According to lab measurements, Tm2Si2O7 (C2/m, monoclinic C-type, C2/m setting, 300 K) has a unit cell of a = 6.828 Å, b = 8.911 Å, c = 4.707 Å.

In the laboratory, Sr2CrOsO6 (R-3, powder, 2 K) shows a unit cell of a = 5.518 Å, c = 13.445 Å.

According to lab measurements, FeCoNiPt (Fm-3m) has a unit cell of a = 3.692 Å.

According to lab measurements, Re2Cl5O4 (P1) has a unit cell of a = 5.78 Å, b = 6.02 Å.

According to lab measurements, CuH3C2N4 (P21/c, 293 K) has a unit cell of 10.10 Å³ per atom.

According to lab measurements, Ho3Cu4Ge4 (Immm) has a unit cell of a = 4.165 Å, b = 6.616 Å, c = 13.835 Å, 17.33 Å³ per atom.

According to lab measurements, Ce6Ni6P17 (I-43m, powder, 295 K) has a unit cell of a = 10.115 Å.

In the laboratory, ThPt (Cmcm) shows a unit cell of a = 3.9 Å, b = 11.09 Å, c = 4.454 Å.

According to lab measurements, C8H32B6CrO2 (P21/c, 193 K) has a unit cell of 8.84 Å³ per atom.

In the laboratory, Y3Au2 (P4/mbm, 293 K) shows a unit cell of a = 8.059 Å, c = 3.907 Å, 25.38 Å³ per atom.

According to lab measurements, U3Sb4 (I-43d) has a unit cell of a = 9.112 Å, 27.02 Å³ per atom.

According to lab measurements, TiVNbH6 (Fm-3m, fcc dihydride, CaF2-type) has a unit cell of a = 4.439 Å.

In the laboratory, LiScSi2O6 (C2/c) shows a unit cell of 11.02 Å³ per atom.

According to lab measurements, TePb (Fm-3m) has a unit cell of a = 6.454 Å, 33.60 Å³ per atom.

In the laboratory, NaMgH3 (Pnma) shows a unit cell of a = 5.463 Å, b = 7.703 Å, c = 5.411 Å, 11.39 Å³ per atom.

In the laboratory, TaCoTe2 (P21/c, 298 K) shows a unit cell of 22.21 Å³ per atom.